Gap
- Cs2NaVCl6: 2.64 eV
- bismuth telluride chloride: 0.7 eV
- thorium nitride chloride (ThNCl): 3.79 eV
- CsPbBr1.2Cl1.8: 2.65 eV
- Pb2Pd(SeO3)2Cl2: 1.96 eV
- samarium oxide chloride (SmOCl): 4.74 eV